ErMnO₃ possesses a bandgap of 1.6 eV.

The bandgap of AuMn is 0 eV, as it is metallic.

For Mn(BiTe₂)₂, the bandgap is about 0.17 eV.

Mn₃As₂H₂₆S₈N₁₀ (E_g = 2.46 eV) is a semiconductor.

DyMn₂O₅ exhibits a bandgap of 1.78 eV.

What is the bandgap of BiMnVO₅? It is approximately 1.8 eV.

TbMn₂O₅ is characterized by a bandgap of 1.4 eV.

What is the bandgap of Cd0.89Mn0.11Te? It is 1.75 eV.

The valence and conduction bands of Li₂MnO₃ are separated by about 2.17 eV.

The accepted value for the bandgap of Mg₃Al₂Si₃O₁₂ is around 8.7 eV.